Another example is CuGaTe2, with a forbidden gap of about 1.23 eV.

UGa3 is metallic, so its forbidden gap is 0 eV.

CuAl0.75Ga0.25O2 exhibits a forbidden gap of 3.17 eV.

Ba2GaSe4 is characterized by a forbidden gap of 1.63 eV.

What is the forbidden gap of Al0.2Ga1.8O3? It is approximately 4.79 eV.

For Ga2S3, Eg = 2.84 eV.

La3Ga5.5Nb0.5O14 (Eg = 3.95 eV) is a wide-gap material.

With a forbidden gap of 1.89 eV, Ga0.85In0.15Se is a semiconductor.

The forbidden gap is 3.02 eV in ZnGa2GeN4, against 2.46 eV in Fe1.4Ga0.6O3.